The band gap of MgCu2O3 is about 1.0 eV. Take the band gap of CuAlSe2 to be about 2.67 eV.